The valence and conduction bands of HoCrO3 are separated by 3.29 eV.

CrSi2 has a 0.35 eV gap.

For Cr2GaC, the gap is zero.

CrSBr's gap is approximately 1.5 eV.

For Cr3Os, the gap is zero.

HgCr2S4 has a 1.4 eV gap.

CrB2 is a metal (E_g = 0 eV).

It takes 1.4 eV to lift an electron across the gap of La2Co2Se2O3.

The gap of YCo2 is 0 eV, as it is metallic.

Ti4Co2O is a metallic conductor, and has no gap.